{"formula": "TiTe2 (P-3m1, powder, 1T trigonal to monoclinic C2/m, 300 K): onset of P-3m1 to C2/m transition", "source": "experimental", "value [GPa]": 8}
{"formula": "MnS2 (Pa-3, powder): Hydrostatic pressure (compression, not uniaxial stress) above which the cubic pyrite structure of MnS2 collapses into a disordered phase on loading at room temperature", "source": "experimental", "value [GPa]": 11.85}
{"formula": "In2O3 (Pbca, powder): Pressure below which Pbca (Rh2O3-III type) In2O3 transforms to the corundum-type R-3c phase on decompression at room temperature, by X-ray diffraction; Pbca is the higher-pressure phase", "source": "experimental", "value [GPa]": 4.2}
{"formula": "GeO2 (P42/mnm, powder): Pressure at which rutile-type GeO2 transforms on compression to the orthorhombic CaCl2-type (Pnnm) phase, a second-order ferroelastic transition; rutile is the stable one below this pressure (uncertainty 0.2 GPa)", "source": "experimental", "value [GPa]": 26.7}
{"formula": "PbCl2 (Pnma, powder): Pressure at which compressed cotunnite PbCl2 (ninefold Pb) transforms to a tenfold-coordinated, distorted Co2Si-type phase, indexed as monoclinic", "source": "experimental", "value [GPa]": 16}
{"formula": "Si (Ia-3): Pressure at which rhombohedral R8 Si0.8Ge0.2 (20 at.% Ge on Si sites) partly transforms to the BC8 phase on decompression; an observed transition pressure, not an equilibrium one, with R8 and BC8 still coexisting at ambient pressure", "source": "experimental", "value [GPa]": 2.2}
{"formula": "Na0.5Bi0.5TiO3 (R3c, rhombohedral R3c (or monoclinic Cc) to orthorhombic Pnma perovskite): onset of Pnma phase, in coexistence with the low-pressure", "source": "experimental", "value [GPa]": 1.6}
{"formula": "NbO (Pm-3m): Pressure up to which cubic ordered-vacancy NbO is reported to stay stable with no phase transformation (a lower bound on its stability range, not a transition pressure)", "source": "experimental", "value [GPa]": 7.7}
{"formula": "TaB2 (P6/mmm): Volume compression under pressure, given as the zero-pressure bulk modulus B0 = -V dP/dV (positive: the cell shrinks as pressure rises), from a second-order Birch-Murnaghan fit (B' fixed at 4) to X-ray pressure-volume data on TaB2 formed at 12 and 24 GPa; uncertainty 7 GPa", "source": "experimental", "value [GPa]": 341}
{"formula": "MnPSe3 (R-3): Approximate applied pressure (compression positive) at which the Mn2+ moment in MnPSe3 collapses from high spin (S = 5/2) to low spin (S = 1/2)", "source": "experimental", "value [GPa]": 25}
{"formula": "NaCl (Fm-3m, powder): Pressure at which rocksalt NaCl begins to transform to the CsCl type on rapid compression (up to 76 GPa/s, unheated); the transition is complete at 34.2 GPa", "source": "experimental", "value [GPa]": 28.8}
{"formula": "Fe2GeO4 (Fd-3m): Pressure at which the crystal's colour turns from brown-orange to reddish on compression (opaque black by 30.2 GPa), ascribed to a change of the band gap and possibly a tetragonal distortion; the gap itself was not measured", "source": "experimental", "value [GPa]": 22.7}
{"formula": "LaAgSb2 (P4/nmm, powder): Zero-pressure bulk modulus B0 = -V dP/dV of the tetragonal phase, from a Birch-Murnaghan fit of cell volume against pressure at 300 K with B0' fixed at 4.0", "source": "experimental", "value [GPa]": 67.5}
{"formula": "Fe (Im-3m, 300 K): Elastic constant C66 = (C11 - C12)/2 of iron after the change from bcc to hcp (epsilon), under 15 GPa of pressure at 300 K; the value for the hcp phase itself, not a difference", "source": "experimental", "value [GPa]": 153}
{"formula": "ReO3 (Pm-3m, powder): Bulk modulus of the high-pressure Im-3 phase of ReO3 (stable from 0.5 to 13.2 GPa), extrapolated to zero pressure from its compression data", "source": "experimental", "value [GPa]": 43}
{"formula": "Zn(IO3)2 (P21, powder, monoclinic, 300 K): second isosymmetric transition, P21 to P21", "source": "experimental", "value [GPa]": 8.9}